Values from experiment

composition & method & Debye temperature [K] \\
\hline
V3Ge (Pm-3n, calorimetric) & experiment & 430 \\
SrFe4As12 (Im-3, polycrystal, calorimetric) & experiment & 360 \\
SrCu2Sb2 (P4/nmm, CaBe2Ge2-type tetragonal, calorimetric) & experiment & 234 \\
Nb7Fe3B8 (P6/mmm, ceramic, hexagonal Nb7Fe3B8 type, calorimetric) & experiment & 688 \\
Nb0.91Mo0.09 (Im-3m, elastic) & experiment & 277 \\
LaRh3Si2 (Imma, ceramic, orthorhombic ErRh3Si2 type, calorimetric) & experiment & 428 \\
Sr2Ti2Sb2OF2 (I4/mmm, calorimetric) & experiment & 249 \\
La(SiRu)2 (I4/mmm, polycrystal, calorimetric) & experiment & 320 \\
ZrGeIr (Pnma, polycrystal, calorimetric) & experiment & 374 \\
Ti0.8Ta0.2Se2 (P-3m1, calorimetric) & experiment & 202 \\
TaSe2 (P-1, 1T, commensurate CDW (star-of-David), triclinic AC stacking, calorimetric) & experiment & 206 \\
LaRu4P12 (Im-3, from the low-temperature heat capacity, on a polycrystal) & experiment & 603 \\
LiF (Fm-3m, elastic, 273 K) & experiment & 700 \\
ZnSnSb2 (I-42d, polycrystal, elastic) & experiment & 243 \\
Au2Pb (Pbcn, orthorhombic distorted Laves phase, calorimetric) & experiment & 140 \\
SrY2O4 (Pnma, polycrystal, 99% dense, elastic) & experiment & 471 \\